Pt₃In₂ is metallic, so its forbidden gap is 0 eV. The forbidden gap of Ba₃In₂O₆ is 2.8 eV. InMg₃ is metallic, so its forbidden gap is 0 eV. Ce₂PdIn₈ is a metallic conductor, and has no forbidden gap.